By experiment, one obtains for TiSi2 (Fddd) an elastic constant C12 of 29 GPa. Measurements on TaSi2 (P6422) yield an elastic constant C12 of 78 GPa. Measurements on AlHO2 (Pmn21) yield an elastic constant C12 of 53 GPa. Measurements on InAs (F-43m, 293 K) yield an elastic constant C12 of 45 GPa. By experiment, one obtains for NaCl (Fm-3m, 4.2 K) an elastic constant C12 of 11 GPa. By experiment, one obtains for Th (Fm-3m, 300 K) an elastic constant C12 of 49 GPa. By experiment, one obtains for RbCl (Fm-3m) an elastic constant C12 of 6.5 GPa. Measurements on BaLiF3 (Pm-3m) yield an elastic constant C12 of 46 GPa. By experiment, one obtains for Mn2Fe3 (Fm-3m, 293 K) an elastic constant C12 of 98 GPa. By experiment, one obtains for Ho (P63/mmc, 295 K) an elastic constant C12 of 26 GPa. Measurements on MoSi2 (I4/mmm) yield an elastic constant C12 of 104 GPa. Measurements on Mn2SiO4 (Pnma, 295 K) yield an elastic constant C12 of 95 GPa. By experiment, one obtains for CaO (Fm-3m) an elastic constant C12 of 58 GPa. By experiment, one obtains for CaCO3 (R-3c) an elastic constant C12 of 58 GPa. By experiment, one obtains for Ta (Im-3m, 298 K) an elastic constant C12 of 161 GPa. By experiment, one obtains for Ir (Fm-3m, 300 K) an elastic constant C12 of 242 GPa. By experiment, one obtains for CrSi2 (P6222, hexagonal C40) an elastic constant C12 of 45 GPa. Measurements on ZrB12 (Fm-3m) yield an elastic constant C12 of 129 GPa. By experiment, one obtains for MgAl2O4 (Fd-3m, spinel) an elastic constant C12 of 155 GPa. By experiment, one obtains for Sc (P63/mmc, 300 K) an elastic constant C12 of 45 GPa. Measurements on LaSn3 (Pm-3m, 295 K) yield an elastic constant C12 of 42 GPa. By experiment, one obtains for N2 (P63/mmc, 47.5 K) an elastic constant C12 of 1.5 GPa. By experiment, one obtains for Au (Fm-3m, 300 K) an elastic constant C12 of 163 GPa. Measurements on MgSiO3 (R-3) yield an elastic constant C12 of 153 GPa.